Values from experiment

Ca (Fm-3m, 738 K): Resistivity of bcc calcium at 738 K and ambient pressure, just above the thermal fcc-to-bcc transition (about 720 K). The same sample while still fcc gave 13.01e-8 Ohm m at 676 K. It is an absolute value, not a difference; the rise includes 62 K of heating, and the curve has a small downward step near the transition to bcc | experimental | value 13.53 1e-8 Ohm m
Na (Im-3m, 40 K): Ideal (phonon) resistivity of hcp Na at 40 K, lower than the 0.1762e-8 Ohm m of bcc Na at the same temperature; pure-phase values extracted from resistance measured on partly transformed bcc/hcp samples | experimental | value 0.152 1e-8 Ohm m